Reported measurements

formula	value (measured) [K]
NbSe2 (P-6m2, nanostructure, 1 layer): Charge-density-wave ordering temperature of monolayer NbSe2 on sapphire, raised from about 33 K in the bulk 2H crystal	145
SnSe (Pnma): Temperature at which the continuous displacive Pnma-to-Cmcm transition is complete on heating, with 9% of the Sn replaced by Pb in Na-doped SnSe; Pb lowers it from about 800 K in the Pb-free hole-doped crystal	748